Laboratory data

composition, source, unit cell
ScCu (Pm-3m), measured, "a = 3.256 Å, 17.26 Å³ per atom"
"HoB4 (P4/mbm, powder, 295 K)", measured, "a = 7.087 Å, c = 4.008 Å"
"LiCdVF6 (P-31c, powder)", measured, "a = 5.13 Å, c = 9.52 Å"
"DyZnAsO (P4/nmm, powder)", measured, "a = 3.947 Å, c = 8.838 Å"
"CaPdF6 (R-3, powder)", measured, a = 5.19 Å
ErSeClO3 (Pnma), measured, a = 7.218 Å
MnSiO3 (P21/c), measured, 11.39 Å³ per atom
"AgBiTe2 (P-3m1, powder)", measured, c = 20.75 Å
Pr5O9 (P21/c), measured, 14.63 Å³ per atom
Gd(IO3)3 (P21/c), measured, "a = 8.761 Å, b = 5.908 Å"
CaCO3 (R-3c), measured, "a = 4.987 Å, c = 17.058 Å, 12.25 Å³ per atom"
"Al0.5Ga1.5O3 (C2/m, monoclinic beta-Ga2O3 type)", measured, "a = 12.12 Å, b = 3.011 Å, c = 5.77 Å"
CeOs2Si2 (I4/mmm), measured, "a = 4.162 Å, c = 9.848 Å"
SrLaGaO4 (I4/mmm), measured, "a = 3.844 Å, c = 12.688 Å"
Au3Pt2 (Fm-3m), measured, a = 4.012 Å
"YCuAs2 (P4/nmm, 293 K)", measured, "a = 3.888 Å, c = 9.881 Å, 18.67 Å³ per atom"
"SrCu3Ti4O12 (Im-3, ceramic, cubic double perovskite)", measured, a = 7.405 Å
La4Sb2Pb (I-43d), measured, a = 9.707 Å
Li2CuP (P-3m1), measured, c = 7.724 Å
Rb6Si10O23 (Amm2), measured, "a = 8.055 Å, b = 16.29 Å, c = 9.348 Å, 15.73 Å³ per atom"
CsH7C4O10 (P-1), measured, 11.18 Å³ per atom
PaBr3O (C2/m), measured, 27.98 Å³ per atom
"NaCuO2 (C2/m, powder)", measured, "a = 6.351 Å, b = 2.747 Å, c = 6.103 Å"
"LiLa2SbO6 (P21/c, powder)", measured, "a = 5.62 Å, b = 5.724 Å"
"BaNd2ZnO5 (I4/mcm, powder, tetragonal)", measured, "a = 6.76 Å, c = 11.546 Å"
Fe1.07Te (P4/nmm), measured, "a = 3.823 Å, c = 6.284 Å"
Pr2Zn6Ge3 (P-62m), measured, "a = 7.654 Å, c = 4.098 Å, 18.90 Å³ per atom"
"H4PbC3BrO2 (P41212, 296 K)", measured, "a = 8.992 Å, c = 14.354 Å, 13.19 Å³ per atom"
In0.536Sn0.416Pd3.048 (I4/mmm), measured, "a = 4.099 Å, c = 7.464 Å"
"DyAgSb2 (P4/nmm, polycrystal)", measured, "a = 4.274 Å, c = 10.44 Å"
Gd4RhIn (F-43m), measured, a = 13.707 Å
"H16WC6S4N2 (P-1, 293 K)", measured, 11.14 Å³ per atom